Values from experiment

[experimental] DyB2C2 (P4/mbm, by neutron diffraction): direction of the moments = in the basal plane